The band gap is 1.88 eV in Tl₃Bi₃(PS₄)₄, against 0.3 eV in P (black). Ag₆PS₅Br has a band gap of 1.95 eV. NbP has no band gap: it is a metal. MnPSe₃ is known to have a band gap of about 2.27 eV. Li₃GaP₂ (E_g = 2.18 eV) is a semiconductor. E_g(AlPO₄) = 8.1 eV. The conduction band of Rb₃AuP₂Se₈ lies 2.22 eV above its valence band. The band gap in Mg₃P₂ amounts to around 1.6 eV. OsP₂'s band gap is 1.2 eV.